Ti0.95Sb0.05O2 has a band gap of approximately 3.1 eV. The band gap in Ti0.77Ge0.23O2 amounts to 3.03 eV. Nb5OPt3 is a metal ($E_g$ = 0 eV). TbMn2O5 is known to have a band gap of 1.4 eV. With a band gap of around 0.3 eV, Pr0.5Sr0.5MnO3 is a narrow-gap material. VOCl is a semiconductor whose band gap is about 2.0 eV.